Reported measurements

## Ba3SrSb2O9 (P-1, 298 K)
Measured results
unit cell: 16.27 Å³ per atom

## Sr3SiO5 (P4/ncc)
Measured results
unit cell: a = 6.951 Å, c = 10.761 Å, 14.44 Å³ per atom

## LiVCuO4 (Imma)
Measured results
unit cell: a = 5.652 Å, b = 5.81 Å, c = 8.75 Å, 10.26 Å³ per atom

## Ca3MnCoO6 (R-3c)
Measured results
unit cell: a = 9.131 Å, c = 10.582 Å, 11.58 Å³ per atom